How wide is the band gap in Ag1.5Cu1.5PS4? It's about 2.37 eV.

GeS0.63Se0.37 possesses a band gap of 1.42 eV.

GeS0.39Se0.61 is characterized by a band gap of 1.33 eV.

The band gap of CsCuS6 is about 2.2 eV.

Eg(Mg(ScS2)2) = 3.0 eV.

Consider BaHf0.54Zr0.46S3, which has a band gap of approximately 1.94 eV.

Eg(Cu2CdSiS4) = 2.45 eV.

Ag8GeS6 (Eg = 1.39 eV) is a semiconductor.

Another example is Pb9As4S15, with a band gap of 1.6 eV.

PuS has a band gap of about 0.24 eV.